For PrOs4Sb12, the bandgap is zero.

Pr2TeO6 is a wide-gap material with a bandgap of 3.7 eV.

Pm is a metal (Eg = 0 eV).

PdSn is a metal (Eg = 0 eV).

Pd5Te is a metallic conductor, and has no bandgap.

The bandgap of Pd2Si is 0 eV, as it is metallic.

CuPd is a metal, with no bandgap.

Take the bandgap of Rb2PdC2 to be approximately 2.77 eV.

Nb2PdSe5 has no bandgap: it is a metal.

The bandgap of CaPd2P2 is 0 eV, as it is metallic.